| Material | $E_g$ (eV) |
|---|---|
| Ag2BaSnS4 | 1.88 |
| BiAgOS | 1.5 |
| Ag2CdSiS4 | 2.56 |
| AgHgPS4 | 2.63 |